compound, source, value [mol% GeO2]
"SiO2 (C2/c): Greatest equilibrium solubility of GeO2 in coesite (Ge replacing Si), approximate, reached at 3.4 GPa and 1200 degC; the solubility falls at higher pressure", measured, 8